Cs2NaY0.997Ce0.003Br6 has a band gap of 6.16 eV.

How wide is the band gap in CuTeBr? It's approximately 1.4 eV.

For CsPbBr2.4Cl0.6, Eg = 2.41 eV.

Take the band gap of Pb2BO3Br to be around 3.33 eV.